CuGaSe2
Forbidden gap: 1.68 eV

Cu7GeSe5I
Forbidden gap: 1.37 eV

SnS1.76Se0.24
Forbidden gap: 1.95 eV

IrSe2
Forbidden gap: 1.0 eV

Cs6Sn2Se4(PSe5)2
Forbidden gap: 2.09 eV

Sr2ScO3CuSe
Forbidden gap: 2.95 eV